La2MnNiO6's gap is 1.4 eV.

LiLu(MoO4)2 ($E_g$ = 3.58 eV) is a wide-gap material.